Al2Y is a metal (E_g = 0 eV).

YInO3 has a band gap of 3.8 eV.

Os2Y is a metal (E_g = 0 eV).

BiSbYO4Cl is a semiconductor whose band gap is 2.35 eV.

For Y3Ga5O12, E_g = 6.6 eV.

Rh5Y is a metal (E_g = 0 eV).

Mg2YVO6 is a semiconductor with a band gap of 2.9 eV.

Y2C2Br2 has no band gap: it is a metal.

The accepted value for the band gap of YTiO3 is 1.0 eV.

For KY(WO4)2, E_g = 4.3 eV.